| Material | Band gap (eV) |
|---|---|
| CsEuAsS3 | 2.0 |
| Cs2ZnGe3Se8 | 2.31 |
| CsYSiS4 | 3.8 |
| cesium iodate (CsIO3) | 4.2 |
| CsZnYSe3 | 2.41 |
| C8Cs | 0 |